Laboratory data

composition & method & magnetic order \\
\hline
FeSO4F (C2/c, in a pattern similar to A type, at 2 K, by neutron diffraction, on a powder) & experiment & antiferromagnetic \\
NdGa3Cu (I4mm, k = (0.2, 0, 0), at 0.3 K, by neutron diffraction, on a single crystal) & experiment & antiferromagnetic \\
MnH11C5NO6 (Cc, with moments canted by about 0.08°, at 1.8 K, by magnetometry) & experiment & antiferromagnetic \\
HoCo2Ge2 (I4/mmm, of the Ho moments, with ferromagnetic planes coupled antiferromagnetically, by neutron scattering, on a polycrystal, at low temperature, for Ho) & experiment & antiferromagnetic \\
CeNi2B2C (I4/mmm, by magnetic susceptibility) & experiment & none \\
CaFe4Al8 (I4/mmm, in a canted C-type pattern, at 4 K, by neutron diffraction, on a powder) & experiment & antiferromagnetic \\
TbGaPt (Pnma, in a collinear pattern, by neutron diffraction, at low temperature) & experiment & antiferromagnetic \\
CeAl2 (Fd-3m, in a modulated pattern, down to 0.4 K, by neutron diffraction, on a polycrystal and a single crystal) & experiment & antiferromagnetic \\
Be13Ho (Fm-3c, helical, k = (0, 0, 1/3)) & experiment & antiferromagnetic \\
FeAgO2 (R-3m, an incommensurate elliptical cycloid, by neutron diffraction, at low temperature) & experiment & antiferromagnetic \\
SSeU (Pnma, at 2 K, by SQUID magnetometry, on a single crystal) & experiment & ferromagnetic \\
Mo3Si4Tb2 (P21/c, of the Tb moments, from the magnetic susceptibility, on a polycrystal, at low temperature, for Tb) & experiment & antiferromagnetic \\
BaV3O8 (P21/m, by heat capacity and susceptibility, on a polycrystal, at low temperature) & experiment & antiferromagnetic \\
MnSe2 (Pa-3, down to 4.2 K, by magnetic susceptibility) & experiment & antiferromagnetic \\
CuHoSb2 (P4/nmm, in a sine-wave modulated pattern, at 1.5 K, by neutron diffraction, on a powder) & experiment & antiferromagnetic \\
Fe17N3Sm2 (R-3m, of the Fe moments, at 10 K, by Mössbauer spectroscopy, on a powder, for Fe) & experiment & ferromagnetic \\
Sr2CoTeO6 (P21/c, at 2.9 K, by neutron diffraction, on a powder) & experiment & antiferromagnetic \\
CrP (Pnma) & experiment & none \\
Mn7O12Pb (R-3, a helix with modulated spin helicity, at 1.5 K, by neutron diffraction, on a powder) & experiment & antiferromagnetic \\
YbNi2B2C (I4/mmm, down to 0.023 K) & experiment & none \\
CeSnPt (Pnma, at 2 K, by magnetisation and specific heat, on a single crystal) & experiment & antiferromagnetic \\
Ba2CoReO6 (Fm-3m) & experiment & antiferromagnetic \\
FeS2 (Pnnm, down to 4 K, by magnetic susceptibility, on a natural single crystal) & experiment & none \\
Ca3CrN3 (Cmcm, down to 0.1 K, by magnetic susceptibility) & experiment & none \\
GdZn (Pm-3m, CsCl-type cubic) & experiment & ferromagnetic \\
Nd2Fe2O3Se2 (I4/mmm, powder, tetragonal layered oxyselenide, 1.5 K) & experiment & antiferromagnetic \\
Ni2Mn1.4In0.6 (Fm-3m, cubic L2_1 austenite) & experiment & ferromagnetic \\
SrCu2O3 (Pmmn, down to 5 K, by magnetic susceptibility, on a polycrystal) & experiment & none \\
AgCrSe2 (R3m, powder, hexagonal delafossite-type, polar R3m, 1.5 K) & experiment & antiferromagnetic \\
TbCrO3 (Pnma, of the Cr moments, for Cr) & experiment & antiferromagnetic \\
TbSi2Ru2 (I4/mmm, of the Tb moments, with a 13a × 4a × c magnetic cell, by neutron diffraction, on a single crystal, at low temperature, for Tb) & experiment & antiferromagnetic \\
LaCoPO (P4/nmm, powder, tetragonal ZrCuSiAs type (1111)) & experiment & ferromagnetic \\